Laboratory data

Q: What unit cell has been measured for UFe3B2 (P6/mmm)?
A: a = 5.049 Å, c = 3 Å.